Measured properties

Bi2Se3 (R-3m, powder) was studied experimentally, and its unit cell equals a = 4.16 Å, c = 28.74 Å.
As measured, WB4.2 (P63/mmc, 293 K) is found to have a unit cell of a = 5.19 Å, c = 6.34 Å.
Sn4B3Ir7 (P63/m) was studied experimentally, and its unit cell equals a = 9.27 Å, c = 5.63 Å, 15.0 Å³ per atom.
As measured, CuNi (Fm-3m) is found to have a unit cell of a = 3.57 Å.
As measured, CoSe (P4/nmm, powder, 298 K) is found to have a unit cell of a = 3.72 Å, c = 5.33 Å.
As measured, Mn7BiO12 (Cm, 295 K) is found to have a unit cell of b = 7.38 Å.
As measured, La2O3 (P-3m1, powder, P-3m1 lanthanum oxide) is found to have a unit cell of a = 3.94 Å, c = 6.13 Å.
CaH2C2O5 (C2/m, 328 K) was studied experimentally, and its unit cell equals 10.9 Å³ per atom.
La3Rh4Ge4 (Immm) was studied experimentally, and its unit cell equals a = 4.17 Å, b = 4.24 Å, c = 25.23 Å.
HgTe (F-43m) was studied experimentally, and its unit cell equals a = 6.46 Å.
As measured, Cs3AlP2 (P21/c) is found to have a unit cell of a = 11.23 Å, b = 8.64 Å, c = 18.99 Å.
Ca2Fe2Si5HO15 (P-1) was studied experimentally, and its unit cell equals 11.7 Å³ per atom.
MoH5C3Cl4O3 (C2/c, 100 K) was studied experimentally, and its unit cell equals 15.1 Å³ per atom.
As measured, C4H12I4N2 (P-1, 295 K) is found to have a unit cell of a = 6.52 Å, b = 7.5 Å, c = 8.13 Å.
Co3In2S2 (R-3m, powder) was studied experimentally, and its unit cell equals a = 5.32 Å, c = 13.66 Å.
ZrS (P-6m2, powder) was studied experimentally, and its unit cell equals a = 3.45 Å, c = 3.44 Å.